CsSnCl2.7Br0.3 is known to have a band gap of 2.71 eV.

The accepted value for the band gap of Cs₂AgTlBr₆ is 0.95 eV.

The accepted value for the band gap of Cs₆Sn₂Se₄(PSe₅)₂ is 2.09 eV.

Cs₂Tl₂Cl₆ is a semiconductor. Its band gap is 2.5 eV.

Cs₂TiI₆ exhibits a band gap of 1.02 eV.

Take the band gap of CsCuPSe₃ to be approximately 2.44 eV.